Experiment gives BaCrF6 (R-3m) a unit cell of a = 7.328 Å, c = 7.137 Å, 13.83 Å³ per atom.
Experiments find that C14H32I4N2Pb (P21/c, 100 K) has a unit cell of 11.67 Å³ per atom.
Experiments find that KC4O4N2H3 (C2/c, 125 K) has a unit cell of 11.56 Å³ per atom.
Experiment gives C3H6P2O3 (Pmn21, 173 K) a unit cell of a = 8.389 Å, b = 5.78 Å, c = 6.42 Å, 11.12 Å³ per atom.
Experiments find that Bi0.8Sr0.2FeO3 (R3c, nanostructure) has a unit cell of a = 5.575 Å.
Experiments find that ZrH7CN4F5 (Pnma, 283 K) has a unit cell of a = 6.649 Å, b = 6.934 Å, c = 16.034 Å, 10.27 Å³ per atom.
Experiment gives BI3 (P63/m) a unit cell of a = 6.991 Å, c = 7.364 Å, 38.96 Å³ per atom.
Experiment gives LiAuI4 (P21/c) a unit cell of 33.09 Å³ per atom.
Experiment gives KCuWS4 (P4/nbm) a unit cell of a = 8.494 Å, c = 5.49 Å.
Experiment gives C4H9O3N (P212121, 12 K) a unit cell of a = 5.11 Å, b = 7.618 Å, c = 13.628 Å, 7.80 Å³ per atom.
Experiment gives ReH12C2S2N4Cl5O3 (P21/c) a unit cell of 13.05 Å³ per atom.
Experiment gives Ga2Te3 (F-43m) a unit cell of a = 5.87 Å.
Experiments find that Pt0.2Cu0.8O (P42/mmc) has a unit cell of a = 2.934 Å, c = 5.194 Å.
Experiment gives TiO (Fm-3m, powder) a unit cell of a = 4.177 Å.
Experiment gives C33H20 (I-4, 293 K) a unit cell of a = 12.92 Å, c = 7.236 Å, 11.39 Å³ per atom.
Experiments find that CaVNiP2O9 (Pnma) has a unit cell of a = 14.113 Å, b = 6.407 Å, c = 7.364 Å, 11.89 Å³ per atom.
Experiment gives SrCl2 (Fm-3m) a unit cell of a = 7 Å, 28.58 Å³ per atom.
Experiment gives ScPtIn (P-62m) a unit cell of a = 7.546 Å, c = 3.483 Å.
Experiment gives K4Nb2S11 (Pca21, 293 K) a unit cell of a = 13.107 Å, b = 7.471 Å, c = 17.966 Å, 25.87 Å³ per atom.
Experiment gives BH5C5O4 (P21/c, 100 K) a unit cell of 9.85 Å³ per atom.
Experiment gives La0.5Sr0.5Fe0.75Ni0.25O3 (R-3c, rhombohedral perovskite, hexagonal setting, 300 K) a unit cell of a = 5.457 Å, c = 13.422 Å.
Experiment gives Mg0.95Fe0.05SiO3 (Pnma, 290 K) a unit cell of c = 4.784 Å.
Experiments find that Si2H2O3 (R-3, 100 K) has a unit cell of a = 9.047 Å, c = 15.162 Å.
Experiments find that C5H10N2O7P2 (P-1, powder, 298 K) has a unit cell of a = 8.422 Å, b = 8.604 Å, c = 8.182 Å.
Experiments find that Tl2Sn(AsSe3)2 (P-3, 293 K) has a unit cell of c = 7.232 Å.
Experiment gives TiSi2 (Fddd) a unit cell of a = 4.773 Å, b = 8.236 Å, c = 8.523 Å, 13.96 Å³ per atom.
Experiments find that CoP2H8O10 (P21/c) has a unit cell of 9.09 Å³ per atom.
Experiments find that K2Sn2Hg3S8 (Aea2, 293 K) has a unit cell of a = 19.563 Å, b = 9.853 Å, c = 8.467 Å, 27.20 Å³ per atom.
Experiment gives MnSeO3 (Pnma) a unit cell of a = 6.094 Å, b = 7.865 Å, c = 5.143 Å, 12.33 Å³ per atom.
Experiments find that RbInI4 (R3c) has a unit cell of a = 24.526 Å, c = 9.786 Å, 47.20 Å³ per atom.
Experiments find that TiFe1.6Ni0.4Al (Fm-3m, Heusler, Fe/Ni mixed on 8c, partial Ti/Al disorder) has a unit cell of a = 5.872 Å.
Experiment gives TiFe6Ge6 (P6/mmm) a unit cell of a = 5.012 Å, c = 7.991 Å, 13.37 Å³ per atom.